Some typical values of the energy gap are 0 eV for UPtGa5, 0.43 eV for Ca5Ga2Sb6, 1.9 eV for Ga0.51In0.49P and 2.58 eV for CdGaInS4.